{"formula": "HgTe (F-43m): Slope da/dx of the cubic lattice constant of zinc-blende Hg1-xMnxTe with the fraction x of Hg replaced by Mn, from a linear fit a = 6.46 - 0.126x over the zinc-blende range (x up to about 0.35); negative means Mn shrinks the lattice", "source": "measured", "value [A per unit Mn fraction x]": -0.126}